Reported measurements

[experimental] Fe (Im-3m): Onset pressure of the bcc to hcp transformation of iron on static loading, seen as a sharp rise in electrical resistance; hcp forms above it: value = 13.3 GPa
[experimental] PbF2 (Fm-3m, powder): Isothermal bulk modulus of PbF2 in the cotunnite (Pnma) structure, with K' fixed at 4, against 62 GPa quoted for the fluorite structure: value = 72 GPa
[experimental] BI3 (P63/m): Pressure at which, on compression, hexagonal molecular BI3 undergoes a first-order transition to a phase whose iodine atoms form a face-centred-cubic lattice: value = 6.2 GPa
[experimental] Te2Pd (P-3m1): Pressure above which the interatomic distances change abruptly at 300 degC, with no discontinuity in the volume: value = 5 GPa
[experimental] Bi2Se3 (R-3m, powder, rhombohedral tetradymite, 300 K): onset of alpha (R-3m) to beta (C2/m) on compression: value = 9.7 GPa
[experimental] CaF2 (Fm-3m, powder, 295 K): Pressure at which the transition from cubic fluorite to the orthorhombic cotunnite (Pnma) phase begins on compression at room temperature, in a hydrostatic helium medium: value = 7.5 GPa
[experimental] LaSi2Ru3 (P6/mmm): Hydrostatic pressure by which the (1/4,0,0) charge-order superlattice peaks have vanished at 300 K (an upper bound), as pressure lowers their onset temperature from about 400 K at ambient pressure: value = 7 GPa
[experimental] PtS2 (P-3m1): Pressure at which bulk PtS2 turns from semiconductor to metal on compression, with no change of structure (lower end of the reported range, 5.6 to 6 GPa): value = 5.6 GPa
[experimental] FePt (P4/mmm, polycrystal, 295 K): Zero-pressure bulk modulus K0 of L10 FePt, from a third-order Birch-Murnaghan fit (K' = 4.5) to the cell volume under compression up to 72.8 GPa at room temperature: value = 231 GPa
[experimental] AgInTe2 (I-42d, powder): Approximate pressure at which chalcopyrite (I-42d) AgInTe2 transforms on compression to a high-pressure phase with a non-cubic indium site (consistent with Cmcm; not identified as R3m or P-4m2), marked by a jump in the 115In quadrupole frequency: value = 3 GPa
[experimental] B13N2 (R-3m, powder, 295 K): Zero-pressure bulk modulus, -V dP/dV, from a Murnaghan fit of cell volume against quasi-hydrostatic pressure up to 30 GPa at room temperature, with its pressure derivative fixed at 4.0: value = 205 GPa
[experimental] PtSe2 (P-3m1): Pressure at which the Eg Raman mode of PtSe2 is seen to split on compression at room temperature, read by the authors as a lowering of the lattice symmetry; both Eg and A1g harden with pressure (measured up to 25 GPa): value = 4.3 GPa
[experimental] BaH2 (Pnma, powder, 300 K): Zero-pressure bulk modulus of the deuteride BaD2 after the change from Pnma to the P63/mmc phase, at 300 K with B' fixed at 4; the Pnma phase gave 29(1) GPa in the same study: value = 27.8 GPa
[experimental] CeVSb3 (Pbcm, orthorhombic): suppression of ferromagnetic order, quantum critical point extrapolated to 0 K: value = 7 GPa
[experimental] CoSb3 (Im-3, 293 K): Pressure at which, on compression in neon at room temperature, the isostructural self-insertion (framework Sb atoms moving into the empty 2a cages) begins in a bulk crystal, seen as the onset of Bragg peak broadening: value = 32.4 GPa
[experimental] AgBiSe2 (R-3m, powder): Approximate applied pressure (compression in all directions, not uniaxial) at which the Raman line widths of the A1g and Eg(1) phonons of rhombohedral beta-AgBiSe2 change anomalously, attributed to an electronic topological transition: value = 2.8 GPa